The band gap is 2.65 eV for ZnHg3S2Cl4, 0 eV for YMo6S8, 2.43 eV for Na8Pb2(Ge2S6)2, 2.56 eV for Ag2CdSiS4, 2.7 eV for silver gallium disulfide (AgGaS2) and 2.23 eV for GeSnS3.